The band gap of Sr3Fe2Cl2O5 is approximately 2.2 eV.

Sr2MnGe2OS6 is known to have a band gap of 3.2 eV.